$E_g$(KSbS2) = 1.67 eV.

Another example is CoSb3, with an energy gap of approximately 0.23 eV.

How wide is the energy gap in CrSb2? It's around 0.16 eV.

Consider CdSb, which has an energy gap of about 0.45 eV.

The valence and conduction bands of Ti0.95Sb0.05O2 are separated by about 3.1 eV.

Ge2Sb2Te5 exhibits an energy gap of 0.5 eV.